The bandgap of UPt2Sn is 0 eV, as it is metallic.

UPt is a metal (E_g = 0 eV).

EuGePt has a bandgap of 0 eV. It is a metal.

CePtAl3 has no bandgap: it is a metal.

Ce3PtIn11 is metallic, so its bandgap is 0 eV.

The bandgap of AlPt is 0 eV, as it is metallic.

Pr0.5Sr0.5MnO3 is a narrow-gap material with a bandgap of approximately 0.3 eV.

It takes around 4.74 eV to lift an electron across the bandgap of praseodymium scandate.

Praseodymium(III) oxide is a wide-gap material. Its bandgap is around 3.8 eV.

Consider PrLuSe3, which has a bandgap of around 1.56 eV.